Measured properties

## KPH3NO3 (P21/c)
Measured results
unit cell: 11.87 Å³ per atom

## Cr5NiS8 (C2/m)
Measured results
unit cell: c = 5.891 Å